How wide is the bandgap in GaPO₄? It's 7.1 eV. InPS₄ is a wide-gap material whose bandgap is 3.44 eV. What is the bandgap of NiPSe₃? It is 1.2 eV. ThPS is a metallic conductor, and has no bandgap. Another example is In₃As₂P, with a bandgap of 0.7 eV. What is the bandgap of La₆Ni₆P₁₇? It has none, as it is a metal. SrP₂ is known to have a bandgap of around 1.3 eV. The conduction band of Zn₂PN₃ lies 3.7 eV above its valence band. What is the bandgap of Ni₃P? It has none, as it is a metal. What is the bandgap of Mo₄P₃? It has none, as it is a metal.